CaFeSi2O6 (C2/c, 297 K) | experimental | unit cell 11.3 Å³ per atom
TbTe3 (Cmcm) | experimental | unit cell c = 4.31 Å
SnH8C4I4 (P-421c, 298 K) | experimental | unit cell a = 9.4 Å, c = 7.41 Å, 19.3 Å³ per atom
UFeB4 (Pbam) | experimental | unit cell a = 5.89 Å, b = 11.41 Å, c = 3.44 Å
PdBi2 (I4/mmm, tetragonal beta phase, layered, 300 K) | experimental | unit cell c = 12.96 Å
MgCoGe (P4/nmm) | experimental | unit cell a = 3.9 Å, c = 6.19 Å
TaSe3 (P21/m) | experimental | unit cell b = 3.49 Å
CsHo2Ag3Te5 (Cmcm, 293 K) | experimental | unit cell a = 4.52 Å, b = 16.3 Å, c = 18.45 Å, 30.9 Å³ per atom
CuGa0.6Al0.4O2 (Pna21) | experimental | unit cell a = 5.42 Å, b = 6.56 Å, c = 5.24 Å
C24H15BF4O8S8 (P-1, 270 K) | experimental | unit cell a = 7.24 Å, b = 9.77 Å, c = 10.89 Å
Gd4Ni11In20 (C2/m) | experimental | unit cell a = 22.54 Å, b = 4.34 Å, c = 16.59 Å
CaO (Fm-3m, 300 K) | experimental | unit cell a = 4.81 Å, 13.9 Å³ per atom
Sb (Cmce, film, 1 layer) | experimental | unit cell a = 4.32 Å, c = 4.69 Å
ThCl4 (I41/amd) | experimental | unit cell a = 8.49 Å, c = 7.46 Å, 26.9 Å³ per atom
LaNb0.75Sb0.25O4 (C2/c, 293 K) | experimental | unit cell b = 11.62 Å
TeH6C2SCl4 (P21/c, 120 K) | experimental | unit cell 16.4 Å³ per atom
K4VP2S9 (Pna21, 180 K) | experimental | unit cell a = 19.36 Å, b = 6.77 Å, c = 12.79 Å, 26.2 Å³ per atom
SnPd2 (Pnma) | experimental | unit cell a = 5.66 Å
Zr2Fe0.9Cu0.1 (I4/mcm) | experimental | unit cell a = 6.41 Å, c = 5.56 Å
ZrV2 (Fd-3m) | experimental | unit cell a = 7.44 Å, 17.2 Å³ per atom
Sr2NiO3F (I4/mmm, 4 K) | experimental | unit cell a = 3.77 Å, c = 13.06 Å
Co0.9Zn0.1Al2O4 (Fd-3m) | experimental | unit cell a = 8.09 Å
VP2O7 (I-42d) | experimental | unit cell a = 10.99 Å, c = 4.26 Å, 12.9 Å³ per atom
K0.3Ni0.15Mn0.85O2 (C2/m, powder, monoclinic P3 layered oxide) | experimental | unit cell a = 5.12 Å, b = 2.86 Å, c = 7.18 Å